Take the band gap of BaHgSe2 to be approximately 1.56 eV.

BaO3Os has no band gap: it is a metal.